{"formula": "MnO (Fm-3m)", "source": "measured", "unit cell": "a = 4.444 Å, 10.97 Å³ per atom"}
{"formula": "LiCa2Mn2Si5HO15 (P-1, 293 K)", "source": "measured", "unit cell": "11.24 Å³ per atom"}
{"formula": "Er2Ti2O7 (Fd-3m, powder, cubic pyrochlore, 300 K)", "source": "measured", "unit cell": "a = 10.092 Å"}
{"formula": "C11H9O4 (P-1, 298 K)", "source": "measured", "unit cell": "9.90 Å³ per atom"}
{"formula": "Nd(GaRh)2 (P4/nmm, powder)", "source": "measured", "unit cell": "a = 4.33 Å, c = 9.518 Å"}
{"formula": "La4Ni3O10 (P21/c, 200 K)", "source": "measured", "unit cell": "a = 14.228 Å"}
{"formula": "ZrTe (P-6m2, powder, 295 K)", "source": "measured", "unit cell": "a = 3.764 Å, c = 3.86 Å"}
{"formula": "ZrS3 (P21/m, powder)", "source": "measured", "unit cell": "a = 5.111 Å, b = 3.618 Å, c = 8.973 Å"}
{"formula": "Hf9BMo4 (P63/mmc)", "source": "measured", "unit cell": "a = 8.565 Å, c = 8.493 Å, 19.27 Å³ per atom"}
{"formula": "GdNiB5O10 (P21/c)", "source": "measured", "unit cell": "8.91 Å³ per atom"}
{"formula": "CaCu3Ti4O12 (Im-3, powder, cubic A-site-ordered perovskite, 100 K)", "source": "measured", "unit cell": "a = 7.382 Å"}
{"formula": "BaNiSn3 (I4mm)", "source": "measured", "unit cell": "a = 4.82 Å"}
{"formula": "Ba3NaN (P63/mmc)", "source": "measured", "unit cell": "a = 8.441 Å"}
{"formula": "GdRh3C0.75B0.25 (Pm-3m, 300 K)", "source": "measured", "unit cell": "a = 4.153 Å"}
{"formula": "Ag3As0.7588Sb0.2412S3 (R3c, 299 K)", "source": "measured", "unit cell": "a = 10.87 Å, c = 8.71 Å"}
{"formula": "NaInTe2 (I4/mcm)", "source": "measured", "unit cell": "a = 8.33 Å, c = 7.27 Å, 31.53 Å³ per atom"}